Experimental results

| compound | value [A], measured |
|---|---|
| BaTiO3 (P4mm, film): In-plane lattice constant of a (001) superlattice of 4 unit cells of BaTiO3 and 4 of SrTiO3, clamped to its SrTiO3 substrate (3.905 A); uncertainty 0.05 A | 3.9 |
| TiTe2 (P-3m1, 297 K): Site-averaged (Ti,Hf)-Te bond length in Ti0.25Hf0.75Te2, that is TiTe2 with 75% of the Ti replaced by Hf, at 297 K (the length itself, not a change) | 2.8472 |